Some typical values of the bandgap are 1.81 eV for Cs2Sn0.25Ti0.75Br6 and 2.57 eV for CsPbBr2Cl.